Experimental results

[measured] Mn3Sn2 (Pnma, powder, for Mn): ordered moment = 2.3 μB
[measured] Cr2NiS4 (C2/m, powder, for Ni, 1.8 K): ordered moment = 1.36 μB
[measured] In0.7Fe0.3Sb (F-43m, zinc blende, for Fe, 10 K): ordered moment = 3.4 μB
[measured] Cu2Te2Cl2O5 (P-4, for Cu, 2 K): ordered moment = 0.88 μB
[measured] Mn3GaC (Pm-3m, powder, for Mn, 150 K): ordered moment = 1.54 μB
[measured] UO2 (Fm-3m, fluorite, for U, 5 K): ordered moment = 1.74 μB
[measured] DyMn6Ge6 (P6/mmm, for Mn, 2 K): ordered moment = 1.94 μB
[measured] Mn3SnN (Pm-3m, powder, for Mn, 250 K): ordered moment = 2.5 μB
[measured] FeHO2 (Pnma, at 65 K, by neutron diffraction, on a powder, for Fe): ordered moment = 3.64 μB
[measured] PrFeAsO (P4/nmm, at 5 K, by neutron diffraction, on a polycrystal, for Fe): ordered moment = 0.48 μB
[measured] Nd2NaRuO6 (P21/c, at 4 K, by neutron diffraction, on a powder, for Nd): ordered moment = 2.31 μB
[measured] Co3O4 (Fd-3m, for Co²⁺ on the tetrahedral site, at 4.2 K, by neutron diffraction, for Co): ordered moment = 3.26 μB
[measured] NdFe2Al10 (Cmcm, orthorhombic YbFe2Al10 type, for Nd, 1.7 K): ordered moment = 1.95 μB
[measured] CoPS3 (C2/m, monoclinic layered, for Co, 4 K): ordered moment = 3.36 μB
[measured] CsFe2Se3 (Cmcm, powder, for Fe, 3 K): ordered moment = 1.77 μB
[measured] FePd (P4/mmm, extrapolated from room temperature to 0 K, by neutron diffraction, for Pd): ordered moment = 0.3 μB
[measured] YFe11Mo (I4/mmm, for Fe, 6 K): ordered moment = 2.4 μB
[measured] BaEr2NiO5 (Immm, powder, for Ni, 4 K): ordered moment = 1.54 μB
[measured] Nd2Co12As7 (P63/m, powder, for Nd, 2 K): ordered moment = 1.6 μB
[measured] Sr2CuWO6 (I4/m, powder, for Cu, 3 K): ordered moment = 0.57 μB
[measured] Er2Si2O7 (P21/c, powder, type D monoclinic, for Er, 0.25 K): ordered moment = 6.56 μB
[measured] Cr0.846Fe0.154 (Im-3m, for Cr, 4.2 K): ordered moment = 0.13 μB
[measured] Sr2Fe3S2O3 (Pbam, powder, for Fe, 2 K): ordered moment = 3.75 μB
[measured] FeSn2 (I4/mcm, at 5 K, for Fe): ordered moment = 1.7 μB